Measured properties

Q: What formation enthalpy has been measured for NaAl(SiO3)2 (C2/c, powder, 298.15 K)?
A: -3030 kJ/mol.

Task: give the experimental result for UN (Fm-3m, 298.15 K).
Answer: formation enthalpy -290 kJ/mol

Task: give the experimental result for Tl2O (R-3m).
Answer: formation enthalpy -179 kJ/mol

Task: give the experimental result for AuCl (I41/amd, 298 K).
Answer: formation enthalpy -35 kJ/mol

Q: What formation enthalpy has been measured for Ag3SbS3 (R3c, powder, 298 K)?
A: -141 kJ/mol.

Q: What formation enthalpy has been measured for AuCu3 (Pm-3m, 320 K)?
A: -29 kJ/mol.

Task: give the experimental result for YAl4Ni (Cmcm).
Answer: formation enthalpy -327 kJ/mol

Task: give the experimental result for CuBr2 (C2/m, powder, 298.15 K).
Answer: formation enthalpy -138 kJ/mol

Q: What formation enthalpy has been measured for ThCl4 (I41/amd, 298.15 K)?
A: -1180 kJ/mol.

Q: What formation enthalpy has been measured for Dy2O3 (Ia-3, powder, 298.15 K)?
A: -1860 kJ/mol.

Task: give the experimental result for U3Si5.07 (P6/mmm, 298 K).
Answer: formation enthalpy -353 kJ/mol

Q: What formation enthalpy has been measured for Rb2TiBr6 (Fm-3m, powder, 298.15 K)?
A: -1500 kJ/mol.

Q: What formation enthalpy has been measured for AlV2C (P63/mmc, 298 K)?
A: -188 kJ/mol.

Q: What formation enthalpy has been measured for Ag8GeS6 (Pna21, at 298 K, by electromotive force measurements)?
A: -288 kJ/mol.

Task: give the experimental result for AlBr3 (P21/c, 298.15 K).
Answer: formation enthalpy -527 kJ/mol

Q: What formation enthalpy has been measured for Ca3WO6 (P21/c, 298 K)?
A: -2930 kJ/mol.

Q: What formation enthalpy has been measured for MgPt3 (Pm-3m, at 298 K, by solution calorimetry)?
A: -178 kJ/mol.

Q: What formation enthalpy has been measured for GdGa2 (P6/mmm)?
A: -218 kJ/mol.

Q: What formation enthalpy has been measured for AuSn2 (Pbca)?
A: -43 kJ/mol.

Q: What formation enthalpy has been measured for GdFe3 (R-3m, at 298 K, by solution calorimetry)?
A: -37 kJ/mol.

Task: give the experimental result for CaAl4O7 (C2/c, 298 K).
Answer: formation enthalpy -4030 kJ/mol

Task: give the experimental result for Mg6Pd (F-43m, Mg6Pd intermetallic).
Answer: formation enthalpy -189 kJ/mol

Q: What formation enthalpy has been measured for In0.6Pb0.4 (Fm-3m, 315 K)?
A: 1.3 kJ/mol.

Q: What formation enthalpy has been measured for Fe2Nb (P63/mmc, C14 Laves (MgZn2 type))?
A: -41 kJ/mol.

Q: What formation enthalpy has been measured for MnP (Pnma, powder)?
A: -96 kJ/mol.

Task: give the experimental result for K2ReBr6 (Fm-3m).
Answer: formation enthalpy -1040 kJ/mol

Q: What formation enthalpy has been measured for BaCl2 (Pnma)?
A: -855 kJ/mol.

Task: give the experimental result for NiPt (P4/mmm, 298 K).
Answer: formation enthalpy -19 kJ/mol

Q: What formation enthalpy has been measured for YbAl3 (Pm-3m, powder)?
A: -130 kJ/mol.

Task: give the experimental result for LuCu5 (F-43m, powder).
Answer: formation enthalpy -113 kJ/mol

Q: What formation enthalpy has been measured for LaFeO3 (Pnma, 298 K)?
A: -1370 kJ/mol.

Task: give the experimental result for Tl2O3 (Ia-3, 298 K).
Answer: formation enthalpy -390 kJ/mol